It takes 3.5 eV to lift an electron across the gap of CsZr0.5W1.5O6.

The gap in CsInSe₂ amounts to around 2.81 eV.

CsI is an insulator whose gap is about 6.2 eV.

With a gap of around 3.7 eV, CsGdZnS₃ is a wide-gap material.